The band gap of LaRuSn3 is 0 eV, as it is metallic.

Ruthenium monosilicide (RuSi) is a narrow-gap material whose band gap is 0.26 eV.